The accepted value for the band gap of BaHgGeSe4 is 2.49 eV.

Take the band gap of Hg2GeSe4 to be 1.17 eV.

For Ta0.5Hf0.5N0.5O1.5, $E_g$ = 2.27 eV.

The band gap of HfZr2 is 0 eV, as it is metallic.

The band gap of HfS0.4Se1.6 is 1.35 eV.

HfSiS has a band gap of 0 eV. It is a metal.